With a band gap of about 1.93 eV, Na2MnGe2Se6 is a semiconductor. K8Na3Tl13 has a band gap of 0 eV. It is a metal. Na3Sb exhibits a band gap of 1.1 eV. Na2In2SiS6 is a wide-gap material. Its band gap is around 3.27 eV.